{"formula": "Y1.418Lu0.464Yb0.118O3 (Ia-3)", "source": "measured", "unit cell": "a = 10.54 Å"}